Table 3. Band gap of some solids
Material	E_g (eV)
Mo3C2	0
C2RhU2	0
C14H10	3.9
CdHgC4(SN)4	3.27
DyNi2B2C	0
Sc3FeC4	0